Some typical values of the band gap are 3.27 eV for Sr0.95Ti0.95Cu0.05O3, 3.5 eV for CsTi0.5W1.5O6, 0 eV for Ti0.25Zr0.75, 3.12 eV for Ti0.9532V0.0468O2, 0 eV for Ti3Au, 0 eV for titanium (Ti), 0 eV for Ti3Se4, 3.2 eV for Sr3Ti2O7, 3.67 eV for Li2TiTeO6 and 3.08 eV for Ti0.99Cu0.01O2.